Reported measurements

composition & method & smallest direct gap [eV] \\
\hline
Ge2SeS (Pnma, polarised absorption and photoreflectance) & experiment & 1.4 \\
BiSBr (Pnma, nanostructure, optical absorption) & experiment & 2.2 \\
Fe2O3 (R-3c, film, optical absorption) & experiment & 2.1 \\
BaSi(AgS2)2 (I-42m, powder, diffuse reflectance) & experiment & 2.7 \\
Ba2BiNbO6 (R-3, film, double perovskite, UV-vis transmission and reflection) & experiment & 3.2 \\
Ge0.937Sn0.063 (Fd-3m, diamond-type random alloy, biaxially strained, photoluminescence) & experiment & 0.7 \\
SmN (Fm-3m, film, rock salt, optical reflection and transmission, 300 K) & experiment & 1.0 \\
In6Se7 (P21/m, microthermoreflectance, 300 K) & experiment & 0.8 \\
ZrSe2 (P-3m1) & experiment & 1.6 \\
Ba0.4Sr0.6TiO3 (Pm-3m, film, optical transmission) & experiment & 3.6 \\
GeS0.29Se0.71 (Pnma, optical absorption) & experiment & 1.4 \\
BAs (F-43m, zinc blende, spectroscopic ellipsometry, 300 K) & experiment & 4.1 \\